K₂SnAs₂S₆ exhibits a band gap of 1.89 eV. Gallium(III) arsenide is a semiconductor. Its band gap is about 1.42 eV. Diiron arsenide (Fe₂As) is a metal, with no band gap. SrPt₂As₂ is a metal ($E_g$ = 0 eV).